The bandgap of ZnYb2S4 is around 2.5 eV.

Sr(ZnN)2's bandgap is 1.6 eV.

RbZn2BBr2O3 is an insulator whose bandgap is about 5.79 eV.

FeZnMo3O8 (Eg = 1.2 eV) is a semiconductor.